The accepted value for the band gap of Sr₂CdTeO₆ is 3.8 eV.

With a band gap of around 0.31 eV, PbTe0.6Se0.35S0.05 is a narrow-gap material.

BiTeI (Eg = 0.38 eV) is a narrow-gap material.

BiPdTe has a band gap of 0 eV. It is a metal.

Cs₂TeI₆ has a 1.5 eV band gap.

The valence and conduction bands of Zn0.88Mn0.12Te are separated by 2.32 eV.